Table 9. Band gap of some solids
Material	$E_g$ (eV)
barium magnesium tetrafluoride (BaMgF4)	9.5
Ba2Si5N8	4.43
barium fluoride	10.59
BaBiClO2	3.71